Pb0.83Sn0.17Se
Band gap: 0.11 eV

Pb₂GeSe₄
Band gap: 1.42 eV

Pb₄(BO₃)₂SO₄
Band gap: 3.65 eV

Pb₃Na
Band gap: 0 eV